SrF2 (Fm-3m) was studied experimentally, and its Ce3+ Stokes shift equals 0.15 eV.